Values from experiment

As measured, FeMo3S4 (P-1) is found to have a unit cell of a = 6.502 Å, b = 6.466 Å, c = 6.481 Å.